Ge2Y has a band gap of 0 eV. It is a metal.

The accepted value for the band gap of YTaN2O is around 2.1 eV.

For Y2Rh3Sn5, the band gap is zero.

Y2C3 is a metallic conductor, and has no band gap.